Ti2SC (P63/mmc, powder, along c, 298 to 1073 K) was studied experimentally, and its linear thermal expansion coefficient equals 8.7 10⁻⁶/K.
Lu1.97Yb0.03O3 (Ia-3, 295 K) was studied experimentally, and its linear thermal expansion coefficient equals 5.88 10⁻⁶/K.
Ti3SiC2 (P63/mmc, powder, along c, 298 to 1073 K) was studied experimentally, and its linear thermal expansion coefficient equals 10 10⁻⁶/K.
ZnS0.03Se0.97 (F-43m, film, 295 K) was studied experimentally, and its linear thermal expansion coefficient equals 7.5 10⁻⁶/K.
As measured, CuInSe2 (I-42d, powder, in the basal plane, 300 K) is found to have a linear thermal expansion coefficient of 9.15 10⁻⁶/K.
As measured, Sc2Si2O7 (C2/m, polycrystal, 295 to 1523 K) is found to have a linear thermal expansion coefficient of 5.4 10⁻⁶/K.
Rb (Im-3m, 295 K) was studied experimentally, and its linear thermal expansion coefficient equals 90 10⁻⁶/K.
RbBr (Fm-3m, 295 K) was studied experimentally, and its linear thermal expansion coefficient equals 39 10⁻⁶/K.
As measured, Er (P63/mmc, along c, 295 K) is found to have a linear thermal expansion coefficient of 20.9 10⁻⁶/K.
V2AsC (P63/mmc, powder, in the basal plane, 298 to 1073 K) was studied experimentally, and its linear thermal expansion coefficient equals 7.2 10⁻⁶/K.
ScAl3 (Pm-3m, polycrystal, 298 to 1173 K) was studied experimentally, and its linear thermal expansion coefficient equals 16 10⁻⁶/K.
As measured, CrSi2 (P6222, powder, along c, 295 to 800 K) is found to have a linear thermal expansion coefficient of 7.51 10⁻⁶/K.